| Crystal | Bandgap (eV) |
|---|---|
| Cs5P5Se12 | 2.17 |
| Sr2GaO3CuSe | 1.86 |
| In0.8Ga1.2HgSe4 | 1.89 |
| BiCuSeO | 0.8 |